Table 3. Band gap of some solids
Material	Eg (eV)
Ba2As1.25Sb0.75S5	1.82
La4Sb3	0